composition & method & unit cell \\
\hline
TmCoO3 (Pnma) & experiment & a = 5.413 Å, b = 7.328 Å, c = 5.105 Å, 10.13 Å³ per atom \\
AsS (P21/c, 293 K) & experiment & 25.12 Å³ per atom \\
C4H5O2N3 (P1, 105 K) & experiment & 9.69 Å³ per atom \\
MnBiSbTe4 (R-3m) & experiment & a = 4.289 Å, c = 40.926 Å \\
PrMo16O44 (R-3, 293 K) & experiment & a = 10.76 Å, c = 27.517 Å, 15.08 Å³ per atom \\
Li2GeAu (F-43m) & experiment & a = 6.17 Å, 14.68 Å³ per atom \\
Na2Te2As (P212121) & experiment & a = 8.714 Å, b = 9.819 Å, c = 13.988 Å, 29.92 Å³ per atom \\
LiMn3Zn2O8 (Fd-3m) & experiment & a = 8.268 Å \\
Sr3YbRhO6 (R-3c, powder) & experiment & a = 9.739 Å, c = 11.25 Å \\
Bi2Se0.98S0.74Te1.22 (R-3m, rhombohedral tetradymite type, hexagonal setting, 300 K) & experiment & a = 4.25 Å, c = 29.7 Å \\
La2TiZnO6 (P21/c, powder) & experiment & a = 5.575 Å \\
Sr2GeSe4 (Ama2) & experiment & a = 10.284 Å, b = 10.543 Å, c = 7.411 Å \\
C11H5N3O4 (P-1, 295 K) & experiment & 11.46 Å³ per atom \\
CaH6C2O7 (P-1) & experiment & 10.15 Å³ per atom \\
CN3SO2F3 (P21/c, 150 K) & experiment & 14.50 Å³ per atom \\
Mn0.95Li0.05Te (P63/mmc, 290 K) & experiment & a = 4.131 Å, c = 6.7 Å \\
N2H16NiC8S2 (C2/c, 296 K) & experiment & 8.81 Å³ per atom \\
BaHf0.45Zr0.55S3 (Pnma) & experiment & a = 7.053 Å, b = 9.924 Å, c = 7.017 Å \\
Sr4Li2B12O23 (P21/c, 296 K) & experiment & 10.04 Å³ per atom \\
SmH5Se2O8 (P212121, 293 K) & experiment & a = 6.667 Å, b = 7.031 Å, c = 16.426 Å, 12.03 Å³ per atom \\
Ca0.3Fe0.7O (Fm-3m) & experiment & a = 4.439 Å \\
Ag3SeNO3 (R3c) & experiment & a = 8.462 Å, c = 11.372 Å \\
Bi2Rh (P-1, 295 K) & experiment & a = 6.743 Å, b = 7.03 Å, c = 7.067 Å \\
Ga0.5In1.5Se3 (P61) & experiment & a = 7.051 Å, c = 19.148 Å \\